Values from experiment

In the laboratory, H4NF (P63mc, powder) shows a highest zone-centre phonon of 2880 cm⁻¹. In the laboratory, GdFe3(BO3)4 (R32, powder) shows a highest zone-centre phonon of 1300 cm⁻¹. In the laboratory, Co0.75Cu0.25Fe2O4 (Fd-3m) shows a highest zone-centre phonon of 690 cm⁻¹. According to lab measurements, Pr2MnNiO6 (P21/c) has a highest zone-centre phonon of 657 cm⁻¹. In the laboratory, CsPtF6 (R-3) shows a highest zone-centre phonon of 636 cm⁻¹. In the laboratory, YAsO4 (I41/amd) shows a highest zone-centre phonon of 896 cm⁻¹. According to lab measurements, BaTiO3 (P4mm, powder, tetragonal perovskite, 300 K) has a highest zone-centre phonon of 520 cm⁻¹. According to lab measurements, Nd2Ir2O7 (Fd-3m, cubic pyrochlore) has a highest zone-centre phonon of 619 cm⁻¹.